Values from experiment

[measured] In2O3 (Ia-3, powder, 1648 K): Equilibrium solubility limit of Sn on the In sites of In2O3 at 1375 °C, as Sn/(In+Sn); it rises with temperature: value = 3 cation %